[measured] Cu2GeSe3 (Imm2, polycrystal, 670 K): Solubility limit of S on the Se sites at 670 K, given as the lowest Cu2GeSe3 content at which the Cu2GeSe3-Cu2GeS3 alloy stays a single orthorhombic phase (so up to 22% of the Se can be replaced by S): value = 78 mol% Cu2GeSe3